Laboratory data

compound, source, magnetic order
"O4RhSr2 (I41/acd, at a low temperature)", experimental, none
"Nb12O29 (C2/m, at low temperature)", experimental, antiferromagnetic
"CeSb2 (Cmce, down to 2 K, by neutron diffraction, on a single crystal)", experimental, antiferromagnetic
"GdCo2 (Fd-3m, down to 2 K, by magnetisation, on a melt-spun polycrystal)", experimental, ferrimagnetic
"FeSi2 (Cmce, on a bulk sample)", experimental, none
"CePdGa6 (P4/mmm, layered tetragonal)", experimental, antiferromagnetic
CaFe2P2 (I4/mmm), experimental, none
"EuGe3Pd (I4mm, by magnetic susceptibility and heat capacity, at low temperature)", experimental, antiferromagnetic
Ce6In5Pd12 (P63/mcm), experimental, antiferromagnetic
"ZrCo2Sn (Fm-3m, at 2 K, by SQUID magnetometry, on a polycrystal)", experimental, ferromagnetic
"La2Ni2In (P4/mbm, down to 1.8 K, by magnetic susceptibility, on single crystals)", experimental, none
"Ni(AsO3)2 (P-31m, with k = (0, 0, 1/2), by neutron diffraction, on a powder, at low temperature)", experimental, antiferromagnetic
"NdTiGe (P4/nmm, of the Nd moments, by magnetic susceptibility, at low temperature, for Nd)", experimental, antiferromagnetic
"Ca3Mn1.1Ru0.9O7 (Cmc21, orthorhombic n=2 Ruddlesden-Popper, Bb21m, 10 K)", experimental, antiferromagnetic
"FeVO4 (Cmcm, of the Fe moments, by magnetic measurements, for Fe)", experimental, antiferromagnetic
"Sm0.65Sr0.35MnO3 (P2/c, ceramic, monoclinically distorted perovskite, 39 K)", experimental, ferromagnetic
"NiMoO4 (P2/c, at low temperature)", experimental, antiferromagnetic
"MnNiGe (Pnma, of the Mn moments, in a spiral pattern, by neutron diffraction, for Mn)", experimental, antiferromagnetic
"CaMn7O12 (R-3, with two coexisting incommensurate modulations, at 5 K, by neutron diffraction, on a powder)", experimental, antiferromagnetic
"FeCu2GeSe4 (I-42m, down to 2 K, by magnetic susceptibility, on a polycrystal)", experimental, antiferromagnetic
"PuPt2In7 (I4/mmm, down to 2 K, on single crystals)", experimental, none
"Sr2LuRuO6 (P21/c, in a type I fcc pattern, by neutron diffraction)", experimental, antiferromagnetic
"Yb2Ti2O7 (Fd-3m, cubic pyrochlore)", experimental, ferromagnetic
"Er2Ge2Mg (P4/mbm, non-collinear, with k = (1/2, 1/2, 1/4), at 3 K, by neutron diffraction)", experimental, antiferromagnetic